| Compound | Band gap (eV) |
|---|---|
| Cd0.9432Zn0.0568Te | 1.55 |
| TeO₃ | 3.25 |
| Li₂TeS₃ | 1.95 |
| PbSe0.5Te0.5 | 0.3 |
| Cd(InTe₂)₂ | 1.15 |
| Te₂V₂O₉ | 2.0 |